Pb7Bi4Se13 is a narrow-gap material with a gap of 0.29 eV. The gap of Pb7Sb8S19 is 1.4 eV. For Pb3P2S8, the gap is 2.4 eV. With a gap of 1.64 eV, Pb2As2S5 is a semiconductor. For Pb2.2Sn0.8O4, the gap is 2.5 eV. Take the gap of Pb2GeSe4 to be about 1.42 eV.